| Material | Eg (eV) |
|---|---|
| SrAl12O19 | 7.6 |
| YVO4 | 3.7 |
| Y2Ta2O5N2 | 2.2 |
| LaRhO3 | 1.6 |
| Bi2Sn2O7 | 2.75 |
| SmNbO4 | 4.95 |
| Sr2PbO4 | 1.75 |
| SnO | 0.7 |
| Mn2O3 | 0.45 |
| Li3TaO4 | 4.65 |